magnesium dibromide (MgBr₂)
Band gap: 8.2 eV

MgAl
Band gap: 0 eV

Cu₂MgSiS₄
Band gap: 3.2 eV

magnesium silver antimonide (MgAgSb)
Band gap: 0.16 eV

Na₂MgPb
Band gap: 0 eV

NbMg₂
Band gap: 0 eV